MoH2Te2O8 is a wide-gap material. Its bandgap is 3.39 eV. For Cu6Si6O18, the bandgap is about 3.52 eV. LaZrO2N (Eg = 2.8 eV) is a semiconductor. Take the bandgap of BaIrO3 to be 0.15 eV.